Table 4. Band gap of some solids
Material	E_g (eV)
Ba5In4Bi5	0
Cs3Bi2I6Br3	2.05
C8H22N2OBi2I8	1.91
KBiFe2O5	1.6
BiB2O4F	4.43
Ba2LaBiO6	1.6